$E_g$(BaCd₂P₂) = 1.46 eV.

The bandgap is 2.57 eV in Pb₂P₂S₆, against 2.21 eV in ZnP₂ (P41212).

How wide is the bandgap in RbPbPSe₄? It's around 2.07 eV.

BaRh₂P₂ is a metal, with no bandgap.

What is the bandgap of YOs₄P₁₂? It has none, as it is a metal.